Na2GeSe3 is a semiconductor whose band gap is about 2.6 eV. LaPt2Ge2 is metallic, so its band gap is 0 eV. With a band gap of 2.0 eV, Cs4GeP4Se12 is a semiconductor. Pb0.6Ge0.4Se exhibits a band gap of 0.4 eV.